antimony selenobromide
Energy gap: 1.84 eV

ditellurium bromide (Te2Br)
Energy gap: 0.6 eV

bismuth thiobromide
Energy gap: 1.88 eV

Cs2SnI5.28Br0.72
Energy gap: 1.29 eV

lead bromide
Energy gap: 4.23 eV

bismuth oxide bromide (BiOBr)
Energy gap: 2.75 eV

CuSe3Br
Energy gap: 2.0 eV

thallous bromide (TlBr)
Energy gap: 2.68 eV

Cs2SnGeBr6
Energy gap: 1.9 eV

Cu6PS5Br
Energy gap: 2.2 eV